Values from experiment

Measurements on Er2O2S (P-3m1, powder) yield a unit cell of a = 3.76 Å.
By experiment, one obtains for MgCCo3 (Pm-3m, powder) a unit cell of a = 3.802 Å.
Measurements on Ca0.72Sr0.28Co1.91As2 (I4/mmm) yield a unit cell of a = 3.98 Å, c = 10.696 Å.
By experiment, one obtains for Cs4PbI6 (R-3c, powder, trigonal R-3c, hexagonal setting, 300 K) a unit cell of a = 14.609 Å, c = 18.36 Å.
By experiment, one obtains for C10H9I2N2O (P-1, 273 K) a unit cell of 13.80 Å³ per atom.
By experiment, one obtains for KAgSe (P4/nmm) a unit cell of a = 4.52 Å, c = 7.59 Å, 25.84 Å³ per atom.
Measurements on CuH8C6IN2 (P21/c, 293 K) yield a unit cell of 12.03 Å³ per atom.
By experiment, one obtains for NaFe0.944Co0.056As (P4/nmm, 298 K) a unit cell of a = 3.95 Å, c = 7.035 Å.
Measurements on Cu2GeP2H10O14 (P21/c, 291 K) yield a unit cell of 9.24 Å³ per atom.
Measurements on NiSeO4 (Cmcm) yield a unit cell of a = 5.406 Å, b = 8.095 Å, c = 6.351 Å, 11.58 Å³ per atom.
Measurements on CeB2Rh2C (I4/mmm) yield a unit cell of a = 3.843 Å, c = 10.176 Å.
By experiment, one obtains for Zn2NBr (Pna21) a unit cell of b = 7.653 Å.
By experiment, one obtains for TiCdO3 (Pnma) a unit cell of a = 5.421 Å, b = 7.618 Å, c = 5.305 Å.
Measurements on H7PbC6BrN2O3 (P21/c, 296 K) yield a unit cell of 12.17 Å³ per atom.
Measurements on Fe0.768Ni0.192Cr0.04 (Im-3m) yield a unit cell of a = 2.864 Å.
By experiment, one obtains for C2H5O2N (Pccn, 293 K) a unit cell of a = 7.782 Å, b = 8.642 Å, c = 10.23 Å, 8.60 Å³ per atom.